| Material | Band gap (eV) |
|---|---|
| PbSbO2I | 2.48 |
| AgSbO3 (ilmenite) | 2.4 |
| Sb1.97Cr0.03Te3 | 0.17 |
| Sn2SbS1.8Se0.2I3 | 1.6 |
| Cs3Sb0.48Bi1.52Cl9 | 2.88 |
| KSbS2 | 1.67 |